Laboratory data

| formula | value [K], experimental |
|---|---|
| LaFeSi (P4/nmm, powder): Approximate Néel temperature of LaMnSi, the end member with all Fe of LaFeSi replaced by Mn (x = 1); antiferromagnetic order within the (001) Mn layers | 310 |
| BaVSe3 (P63/mmc, powder): Curie temperature at ambient pressure, below which the V moments order ferromagnetically (parallel along the c-axis chains, possibly canted). The hexagonal crystal is orthorhombically distorted at this temperature | 40.82 |
| KCl (Fm-3m): Melting temperature of KCl at 1.87 GPa, up from 1042 K at 1 bar. It is the reference point of a Simon fit to measured melting data, at the pressure where the rock-salt (B1) branch of the melting curve gives way to the CsCl-type (B2) branch | 1323 |
| CeB6 (Pm-3m): Temperature below which antiferromagnetic dipole order (phase III) sets in for Ce0.75La0.25B6, with 25% of Ce replaced by La; it is 2.3 K in undoped CeB6 | 1.2 |
| GdNi5 (P6/mmm, powder): Ferrimagnetic compensation temperature (Gd and Co/Ni sublattice moments cancel) of GdCo2Ni3, 40% of Ni replaced by Co, from the magnetization minimum in 10 kOe | 323 |
| Fe5SiB2 (I4/mcm, powder): Spin-reorientation temperature (easy-plane ferromagnet below, easy c axis above) with Ge replacing Si, nominal Fe5Si0.75Ge0.25B2 (0.10 Ge per formula unit by EDS), from 11B NMR; down from 172 K in undoped Fe5SiB2 | 142 |
| Fe3Si (Fm-3m, powder): Curie temperature of Fe3Si, below which the Fe spins are ordered ferromagnetically (parallel) | 849 |
| Mn3InC (Pm-3m, powder): Magnetic ordering temperature of Mn3InC in early reports (approximate): first-order transition on cooling to a complex magnetic state like that of Mn3SnC, rather than a simple ferromagnet | 272 |